Values from experiment

- SiC (F-43m, 4-layer polytype, along c, 300 K): Thermal conductivity along the c axis at 300 K of SiC in the hexagonal 4H polytype (P63mc) instead of zinc blende; the 4H crystal's own value, not a difference from the cubic one: value (experimental) 345 W/(m K)